How wide is the forbidden gap in RbHgSbSe₃? It's about 1.75 eV. $E_g$(NaSbTe₂) = 0.47 eV. Another example is Cu₃SbSe₄, with a forbidden gap of approximately 0.31 eV. What is the forbidden gap of Sb₂Se₃? It is 1.2 eV.